Zinc germanate is a wide-gap material. Its band gap is around 4.68 eV. It takes approximately 3.3 eV to lift an electron across the band gap of Sr₂ZnGe₂OS₆. NbAgSe₂O₇ is a wide-gap material with a band gap of around 3.12 eV. Lanthanum dititanate (La₂Ti₂O₇) is known to have a band gap of 3.8 eV.